Table 7. Forbidden gap of some solids
Material	Eg (eV)
Cs2AgBr2I	3.53
strontium bromoiodide (SrIBr)	5.7
Hg3AsS4Br	2.43
Rb2SnBr5.5I0.5	2.29
Cs3Bi1.6Sb0.4Br9	2.52
Ba1.812H2.618Br	3.1